UPd2Si2 is a metal ($E_g$ = 0 eV). UGa5Ni is a metal ($E_g$ = 0 eV). For Hg3Te2UCl6, $E_g$ = 2.6 eV. Uranium monoarsenide (UAs) is metallic, so its band gap is 0 eV.